Going from CdP4 to Ca2P2O7, the band gap rises from 1.0 eV to 8.3 eV.

Pb2P2Se6 possesses a band gap of 1.88 eV.

TlSbP2Se6 has a band gap of about 1.68 eV.

LaRhP is a metallic conductor, and has no band gap.

SrTi(PO4)2 is characterized by a band gap of 3.6 eV.